CeCu₂Si₂
Gap: 0 eV

KCu₄Se₃
Gap: 0 eV